| Crystal | Band gap (eV) |
|---|---|
| Cs2SnCl4.86Br1.14 | 4.03 |
| chromium thiobromide (CrSBr) | 1.5 |
| Cs2SnCl5.11Br0.89 | 4.42 |
| caesium bromide | 7.3 |
| CsPbBr2Cl | 2.57 |
| H4Pb3C4Br4O4 | 3.71 |
| CaC6 | 0 |
| Gd2CCl2 | 0.39 |
| K2PdC2 | 2.55 |
| Al5C3N | 2.2 |